composition	value (lab-measured) [wt% Sc]
Ti (P63/mmc, 1148 K): Maximum solid solubility of Sc in hcp (alpha) Ti, reached at the eutectoid temperature of 875 °C, in weight percent Sc	6.5